C16H24Br2Cl2CuN2 and C14H10 have energy gaps of 2.09 and 3.9 eV, respectively.

The energy gap of YH3 is 2.45 eV.

Take the energy gap of KH3(SeO3)2 to be around 4.88 eV.